$E_g$(KEuGeS4) = 1.71 eV. The energy gap in CuGe2P3 amounts to 0.9 eV. For Cu2GeS1.2Se1.8, the energy gap is approximately 1.26 eV. What is the energy gap of CuFe2Ge2? It has none, as it is a metal. IrGe is a metallic conductor, and has no energy gap. For GST, the energy gap is 0.5 eV. NdAl4Ge2Au has an energy gap of 0 eV. It is a metal. For KGaGeSe4, $E_g$ = 2.32 eV. Ca6SiGeO2 and RbSmGeSe4 have energy gaps of 0.84 and 2.2 eV, respectively.